The valence and conduction bands of Bi(BO₂)₃ are separated by 4.55 eV. What is the band gap of LuNi₂B₂C? It has none, as it is a metal.